Experimental results

compound, source, unit cell
BaSbF5 (Pbcm), measured, "a = 4.676 Å, b = 9.313 Å, c = 11.213 Å, 17.44 Å³ per atom"
Zn0.12Cd0.88S (P63mc), measured, a = 4.093 Å
"C3H3I (P-1, 293 K)", measured, 13.98 Å³ per atom
Cu3Pd (P4mm), measured, "a = 3.71 Å, c = 25.655 Å"
"PbBi6Te10 (R-3m, powder)", measured, "a = 4.401 Å, c = 102.538 Å"
"Pr2Ge5Ru3 (P4/mnc, 298 K)", measured, "a = 11.02 Å, c = 5.853 Å, 17.77 Å³ per atom"
Gd3NiGe2 (Pnma), measured, b = 4.196 Å
In (I4/mmm), measured, "a = 3.215 Å, c = 4.932 Å, 25.49 Å³ per atom"
RuSb2Te (Im-3), measured, a = 9.268 Å
"SrFe2As2 (Fmmm, powder, orthorhombic low-temperature phase, 60 K)", measured, "a = 5.575 Å, b = 5.513 Å, c = 12.286 Å"
Mn1.8Fe1.2Sn (P63/mmc), measured, "a = 5.557 Å, c = 4.439 Å"
RbCu2H3(SeO5)2 (C2/m), measured, "a = 9.246 Å, b = 6.483 Å, c = 7.94 Å"
Cd2H10C3Se2N2 (Cmc21), measured, "a = 20.666 Å, b = 6.89 Å, c = 6.751 Å, 12.65 Å³ per atom"
Mg3P2 (Pn-3m), measured, "a = 5.92 Å, 20.75 Å³ per atom"
"Sb2S3 (Pnma, nanostructure)", measured, "a = 11.27 Å, b = 3.82 Å, c = 11.22 Å"
"Ga3Ir (P42/mnm, powder)", measured, "a = 6.462 Å, c = 6.569 Å"